Laboratory data

[measured] ZrCo2 (Fd-3m): Solubility limit of Ni in ZrCo2: the approximate largest x in Zr(Co1-xNix)2 (about 51 at% Ni overall) up to which the cubic Laves phase stays stable as Ni replaces Co: value = 0.76 fraction of Co sites
[measured] Eu(CoP)2 (I4/mmm, powder): Ni fraction x in Eu(Co1-xNix)2P2 near which rising Ni content drives a first-order change from the uncollapsed to the collapsed tetragonal structure (c falls from about 11.0 to 9.75 A; the two coexist at x = 0.3 and 0.35): value = 0.3 fraction of Co sites